Zn₂Mo₃O₈ is a semiconductor whose band gap is 1.9 eV.

LiMn₂O₄ (Eg = 1.2 eV) is a semiconductor.

The conduction band of Bi₄Br₃IO₄ lies 2.02 eV above its valence band.

Consider BiO₂, which has a band gap of 2.0 eV.

Pr₃WO₆Cl₃ has a wider band gap (3.34 eV) than Fe₁₀Ti₁₀O₃₅ (2.5 eV).